Bandgap
- FePSe₃: 1.3 eV
- TiSe₂: 0.08 eV
- RhSeCl: 1.4 eV
- Nb₃Se₅Cl₇: 1.49 eV
- Cu2.07Zn1.06Ge0.86Si0.10Se4: 1.36 eV
- Cu2GeS0.6Se2.4: 1.07 eV